Table 3. Band gap of some solids
Material	$E_g$ (eV)
CaPd2As2	0
ScPd2Sn	0
Zr4Pd2O	0
UPd2Ga	0
palladium disulfide	0.7
palladium monohydride (PdH)	0